Nb8Cu2O21 (C2/m, 223 K) by measurement -> unit cell 10.94 Å³ per atom
H13C6NClOF (P21/c, 125 K) by measurement -> unit cell 8.92 Å³ per atom
Si2Ge3P6O25 (P-31c) by measurement -> unit cell a = 7.994 Å, c = 16.513 Å, 12.69 Å³ per atom
CrPdO2 (R-3m, powder, 11 K) by measurement -> unit cell c = 18.028 Å
Hf1.06Mo0.94P (P-62m) by measurement -> unit cell a = 6.895 Å, c = 3.416 Å
FeH10C4N2Cl2 (C2/c, 173 K) by measurement -> unit cell 10.31 Å³ per atom
SmFeGe2O7 (P21/c, 300 K) by measurement -> unit cell 12.37 Å³ per atom
ThS2 (Pnma) by measurement -> unit cell a = 7.267 Å, b = 4.273 Å, c = 8.615 Å, 22.29 Å³ per atom
H4C6NF3 (P212121, 200 K) by measurement -> unit cell a = 3.854 Å, b = 6.322 Å, c = 24.792 Å, 10.79 Å³ per atom
AgSbTe6S16O6F30 (P-1) by measurement -> unit cell 19.08 Å³ per atom
Na4CuP6H8O22 (P-1) by measurement -> unit cell 11.05 Å³ per atom
C6H7O3N2Cl (P21/c, 150 K) by measurement -> unit cell 10.57 Å³ per atom
Hf2CuGe4 (Cmcm) by measurement -> unit cell a = 3.758 Å, b = 32.94 Å, c = 3.749 Å, 16.57 Å³ per atom
PtBi2 (Pa-3, cubic beta phase) by measurement -> unit cell a = 6.696 Å
CoHg(SeCN)4 (I-4) by measurement -> unit cell a = 11.281 Å
Sn0.988Mg0.012O2 (P42/mnm, doped, rutile) by measurement -> unit cell a = 4.742 Å, c = 3.181 Å
Mg4Rh7P6 (Im-3m) by measurement -> unit cell a = 7.841 Å
PdRhO2 (R-3m, powder) by measurement -> unit cell a = 3.021 Å, c = 18.083 Å
Pd0.5Fe0.5 (Fm-3m, nanostructure) by measurement -> unit cell a = 3.814 Å
Cs2PdC2 (P-3m1) by measurement -> unit cell a = 5.624 Å, c = 5.298 Å, 29.02 Å³ per atom
Cu2.4Ni0.6Sn (Fm-3m) by measurement -> unit cell a = 5.987 Å
MgCu2SiSe4 (Pmn21, 293 K) by measurement -> unit cell a = 7.953 Å, b = 6.797 Å, c = 6.507 Å, 21.98 Å³ per atom
ZrSnTe (P4/nmm) by measurement -> unit cell c = 8.721 Å
TmBO3 (P63/mcm) by measurement -> unit cell a = 6.54 Å, c = 8.81 Å, 10.88 Å³ per atom
PrCo2B2C (I4/mmm, tetragonal body-centred borocarbide) by measurement -> unit cell a = 3.616 Å, c = 10.351 Å
K2W2O7 (P21/c) by measurement -> unit cell 14.36 Å³ per atom
C3O6N8 (P21212, 130 K) by measurement -> unit cell a = 7.719 Å, b = 16.867 Å, c = 6.438 Å, 12.33 Å³ per atom
CuInP2Se6 (P-31c, powder) by measurement -> unit cell a = 6.402 Å, c = 13.35 Å
Pd2.920Au0.148Sn0.932 (Pm-3m) by measurement -> unit cell a = 3.982 Å
Pd0.8W0.2 (Fm-3m) by measurement -> unit cell a = 3.89 Å
SmAl2Pd5 (I4/mmm) by measurement -> unit cell c = 14.86 Å
NaH5SO4 (P21/c) by measurement -> unit cell 10.71 Å³ per atom